BaSr(RuO3)2 (P4/mmm, film, 16 nm): Ferromagnetic moment per Ru of a Sr0.5Ba0.5RuO3 film under in-plane biaxial compression, clamped to SrTiO3(001) (in-plane lattice 3.905 A, out-of-plane 4.025 A); the value itself, not a change, with no unstrained reference measured | lab-measured | value 0.45 muB/Ru